It takes about 3.9 eV to lift an electron across the bandgap of Ba2WO5.

Pb3Nb4O13 exhibits a bandgap of about 2.95 eV.